The conduction band of La₃Se₄Cl lies about 1.75 eV above its valence band. For Nb₃Cl₈, E_g = 1.12 eV. Hg₃Se₂Cl₂ is a wide-gap material with a band gap of approximately 3.2 eV. The valence and conduction bands of NaBa₄Ge₃S₁₀Cl are separated by 3.49 eV.